composition, source, shear modulus [GPa]
"Sm2O3 (C2/m, polycrystal)", lab-measured, 55
Mo (Im-3m), lab-measured, 125
Zn0.74Fe0.18Mg0.08Al1.99O4 (Fd-3m), lab-measured, 104
NaAlSi3O8 (P-1), lab-measured, 36